Some typical values of the band gap are 0.27 eV for FeSb2Te and 2.5 eV for Bi6Fe2Ti3O18.